The bandgap in TlHgCl3 amounts to about 2.74 eV.

UTl3 is a metal, with no bandgap.